Another example is Ge0.969Ga0.026Mo0.005O2, with a band gap of 4.6 eV.

Mo6S3Br6 has a band gap of 1.64 eV.

Barium molybdate(VI) is characterized by a band gap of about 4.43 eV.

Take the band gap of molybdenum(IV) selenide (MoSe2) to be about 1.1 eV.